TaSe2 has a band gap of 0 eV. It is a metal. SeTh has a band gap of 0 eV. It is a metal.